Values from experiment

compound	Poisson's ratio (experimental)
Ta (Im-3m, polycrystal, 295 K)	0.34
CoCu2SnS2Se2 (I-42m, 97% dense, 295 K)	0.32
Zn2SiH2O5 (Imm2)	0.345
VSi2 (P6422)	0.158
Ho2O3 (Ia-3, polycrystal)	0.29
VSi2 (P6222)	0.158
B4C (R-3m, polycrystal)	0.1723
Y2O3 (Ia-3)	0.307
NiAl (Pm-3m)	0.318
UO2 (Fm-3m, 298 K)	0.316
BN (F-43m)	0.12
H2 (P63/mmc, polycrystal, 4.2 K)	0.3